With a band gap of about 0.43 eV, thorium(IV) phosphide is a narrow-gap material. K₃Cu₃Th₂S₇ is characterized by a band gap of 2.49 eV.